The energy gap of PuAl₂ is 0 eV, as it is metallic.

With an energy gap of 0.5 eV, Pu₃S₄ is a semiconductor.

PuC is a metallic conductor, and has no energy gap.

PuB₂C has no energy gap: it is a metal.

Pu₂TeO₂ is characterized by an energy gap of 0.65 eV.

Another example is PuS, with an energy gap of 0.24 eV.

What is the energy gap of Pu? It has none, as it is a metal.

PuP is metallic, so its energy gap is 0 eV.

Pt₂Y is a metal, with no energy gap.

Pb₄Pt is a metal (E_g = 0 eV).